ScS is a metal, with no energy gap.

Co₂Sc is a metal (E_g = 0 eV).

Sc is a metallic conductor, and has no energy gap.

For ScGe₂, the energy gap is zero.